Zr3Sn is a metal, with no energy gap. How wide is the energy gap in Sn2SbS1.8Se0.2I3? It's approximately 1.6 eV. The energy gap is 3.33 eV in Cs2SnBr4.25Cl1.75, against 3.32 eV in Ti0.99Sn0.01O2.